AgLa3GeS7 is a semiconductor whose band gap is 2.5 eV. The band gap of HgGaInS4 is around 2.41 eV. The valence and conduction bands of BaSnS2 are separated by 2.4 eV. What is the band gap of ZnYb2S4? It is about 2.5 eV. Cu3Cd2In3S8 is a semiconductor whose band gap is approximately 1.43 eV. NiS2 is known to have a band gap of 0.27 eV.